Na3CuSnSe4 is characterized by a band gap of approximately 2.07 eV. LaNi3Cu2 is a metal (Eg = 0 eV). It takes around 3.17 eV to lift an electron across the band gap of Sr2ScO3CuS. UCu2Sn has no band gap: it is a metal. ScCuS2 is known to have a band gap of 2.05 eV. The conduction band of NdCuO2 lies 3.14 eV above its valence band.